ThAl3 is a metal ($E_g$ = 0 eV). Ti2AlC is a metal, with no band gap. The conduction band of Ca3AlSb3 lies 0.65 eV above its valence band. The accepted value for the band gap of aluminum fluoride (AlF3) is 11.0 eV. YbAlB4 has a band gap of 0 eV. It is a metal. Beryllium aluminium oxide (BeAl2O4) is known to have a band gap of 9.0 eV. Another example is lanthanum aluminate (LaAlO3), with a band gap of about 5.6 eV. What is the band gap of Th3Al2? It has none, as it is a metal. The conduction band of dialuminum triselenide (Al2Se3) lies 3.1 eV above its valence band. What is the band gap of AlPtU? It has none, as it is a metal.